Table 8. Gap of some solids
Material	E_g (eV)
GeAs	0.8
Ag6Ge10P12	0.76
Ca3Al2Ge3O12	6.0
Ru2Ge3 (high-temperature)	0.34